KHfCuSe3 exhibits a band gap of 1.3 eV. Going from KAg3Se2 to KEuGeS4, the band gap rises from 1.0 eV to 1.71 eV. Hg3K is a metal (Eg = 0 eV). It takes 1.1 eV to lift an electron across the band gap of K3Sb (α). K2TiCu2S4 possesses a band gap of approximately 2.04 eV.